Laboratory data

| composition | thermal conductivity [W/(m K)], measured |
|---|---|
| CoCu2SnS2Se2 (I-42m, 97% dense, 298 K) | 2.2 |